Another example is Cs2Ga2S5, with a band gap of around 2.91 eV. With a band gap of 2.75 eV, Bi2Ga4O9 is a semiconductor.